Eg(dipotassium tetrabromopalladate) = 1.82 eV. KTiAsO5 is a wide-gap material. Its band gap is about 3.29 eV. The band gap is 2.05 eV in KAl0.33Te1.67O6, against 1.75 eV in Cs1.96K0.04AgBiBr6. KSrPS4 is known to have a band gap of about 3.92 eV. K2Ce(PO4)2 has a wider band gap (2.46 eV) than K2Cu2GeS4 (2.3 eV). The conduction band of potassium tetrachloropalladate lies approximately 1.83 eV above its valence band. K3Sm(AsS4)2 (Eg = 2.2 eV) is a semiconductor. KZrCuSe3's band gap is about 0.9 eV.